For CdGaInS4, the gap is 2.58 eV. Ga2Se3 (sphalerite)'s gap is about 1.98 eV. What is the gap of Cu0.68Ga0.64Ge0.35S2? It is approximately 2.3 eV. Copper gallium ditelluride (CuGaTe2)'s gap is 1.23 eV. With a gap of about 3.1 eV, Ga4SnS7 is a wide-gap material. LiGa0.55In0.45Te2 possesses a gap of 1.84 eV. Consider RuGa2, which has a gap of 0.42 eV. The gap of LaMg6Ga6S16 is about 3.0 eV. Zn0.5Mg0.5Ga2O4 has a gap of 4.75 eV. GaTe0.65Se0.35 (E_g = 1.8 eV) is a semiconductor.